| Material | Eg (eV) |
|---|---|
| Bi1.5Sb0.5YO4Cl | 2.1 |
| CaBi₂ | 0 |